Table 3. Band gap of some solids
Material	Eg (eV)
CuAlBrCl₃	4.39
Cu₂EuGeSe₄	1.74